NaZrCuS3 is a semiconductor whose forbidden gap is 1.4 eV.

NaInS2 is a semiconductor whose forbidden gap is about 2.3 eV.